{"formula": "CrFeTeO6 (P42/mnm, 295 K)", "source": "measured", "unit cell": "a = 4.58 Å, c = 9.05 Å"}
{"formula": "RbLiMnS2 (I4/mmm)", "source": "measured", "unit cell": "a = 4.11 Å, c = 13.6 Å"}
{"formula": "H8C6NO2F (P212121, 150 K)", "source": "measured", "unit cell": "a = 6.75 Å, b = 9.39 Å, c = 9.41 Å, 8.3 Å³ per atom"}
{"formula": "CaCuSb (P63/mmc)", "source": "measured", "unit cell": "a = 4.44 Å, c = 8.14 Å"}
{"formula": "Ta2SnO6 (Cc)", "source": "measured", "unit cell": "12.8 Å³ per atom"}
{"formula": "KZn4B3O9 (P2/c)", "source": "measured", "unit cell": "12.7 Å³ per atom"}
{"formula": "Mg2Pb (Fm-3m, 293 K)", "source": "measured", "unit cell": "a = 6.82 Å, 26.4 Å³ per atom"}
{"formula": "KLuS2 (R-3m)", "source": "measured", "unit cell": "c = 21.79 Å"}
{"formula": "BH5NCl (Cmc21, 150 K)", "source": "measured", "unit cell": "a = 6.7 Å, b = 5.92 Å, c = 8.29 Å, 10.3 Å³ per atom"}
{"formula": "C6H8PO4N (P21/c, 293 K)", "source": "measured", "unit cell": "9.4 Å³ per atom"}
{"formula": "ZnPd(CN)4 (P42/mcm, 291 K)", "source": "measured", "unit cell": "a = 5.37 Å, c = 13.43 Å"}
{"formula": "TbP2H9O11 (P21/c, 295 K)", "source": "measured", "unit cell": "9.6 Å³ per atom"}